LaAlO3
Band-gap energy: 5.6 eV

Sr3AlSb3
Band-gap energy: 0.7 eV

Al4SiO8
Band-gap energy: 7.7 eV

Cr2AlC
Band-gap energy: 0 eV

YAl2Si2
Band-gap energy: 0 eV

Al10V
Band-gap energy: 0 eV

SrAl12O19
Band-gap energy: 7.6 eV

Cu9Al4
Band-gap energy: 0 eV

BaAlGe
Band-gap energy: 0 eV

UAl2Si2
Band-gap energy: 0 eV